Table 6. Gap of some solids
Material	E_g (eV)
Nd₂Sn₂O₇	3.5
BaAl₂O₄	5.8
CsCa₂Nb₃O₁₀	3.65
Ba₂In₂O₅	2.94
BaZr0.5Sn0.5O3	4.2
Sr₂IrO₄	0.62
SmInO₃	4.12
AsHfOs	0
OsS₂	2.0
OsSi₂	1.4